Band gap
- CaBi₂: 0 eV
- Hg₄BiSe₂Cl₅: 2.53 eV
- Bi₂ZnOB₂O₆: 3.03 eV
- Ca6Sb0.94Bi1.06N2: 1.1 eV
- Bi₂O₂(BO₂(OH)): 2.85 eV
- BiRu: 0 eV
- BiO₂: 2.0 eV
- Bi₂Sn₂O₇: 2.75 eV
- AgBiSeO: 0.95 eV
- Bi₄O₅I₂: 2.18 eV